Germanium phosphide and Ag6PS5Cl have band gaps of 0.9 and 2.01 eV, respectively.